Pb (Fm-3m, polycrystal): Size of the jump in the volume thermal expansion coefficient at the zero-field superconducting transition (near 7 K) under 1.15 GPa of hydrostatic pressure, down from 1.91e-7 1/K at ambient pressure; obtained from measured critical fields by thermodynamic identities (electronic part only, not the lattice expansion) | measured | value 1.29 1e-7 1/K